The band gap of CaIr2 is 0 eV, as it is metallic. TlInS2 exhibits a band gap of 2.2 eV. Ga0.4In1.6Se3 has a 2.04 eV band gap. For Ca2InSbO6, $E_g$ = 4.5 eV. KInSnS4 is a semiconductor. Its band gap is 2.3 eV. CsInTe2 is a semiconductor with a band gap of 2.16 eV. $E_g$(Hg5In2Te8) = 0.7 eV. CeInCu2 is a metallic conductor, and has no band gap. Ba2YInSe5 is a semiconductor with a band gap of around 2.31 eV. InS is a semiconductor whose band gap is approximately 1.9 eV.